Some typical values of the band gap are 0 eV for Nb0.6Ru0.4, 0 eV for ZrRuAs, 0 eV for PrRu4Sb12, 0 eV for VRu, 0 eV for Ru, 2.48 eV for NaInS0.5Se1.5, 1.6 eV for Ag5SbS4, 1.38 eV for RuS1.96, 2.2 eV for La5Ti2AgS5O7 and 2.2 eV for Cu2ZnSn0.1Ge0.9S4.